Experimental results

WO3 (P21/c, film): Photon energy of the sub-gap optical absorption peak assigned to exciting an electron out of an oxygen-vacancy state in monoclinic WO3-x (x = 0.001-0.005): upper end of the 0.96-1.16 eV range found across the films. It is a vertical transition energy, and the oxygen site is not resolved by measurement -> value 1.16 eV
TiTe2 (P-3m1, film, 1 layer): Energy of the conduction-band minimum at M relative to the Fermi level (negative is below it) in single-layer TiTe2 with no Se, in the normal state; it rises to -0.03 eV when all Te is replaced by Se by measurement -> value -0.08 eV